Table 1. Bandgap of some solids
Material	E_g (eV)
Ca4Al2O6Fe2As2	0
EuCuAs	0
LaRu4As12	0
AgAsSe2	0.9
As2O3	4.0
CeRu4As12	0.1
LiZnAs	1.51
Ga0.6In0.4As	0.9
BaZn2As2	0.23
Ba2As2Se5	1.45